Table 4. Band gap of some solids
Material	$E_g$ (eV)
Rb	0
RbPb2Cl2Br3	3.62
Rb2TeCl6	2.38
RbPbPSe4	2.07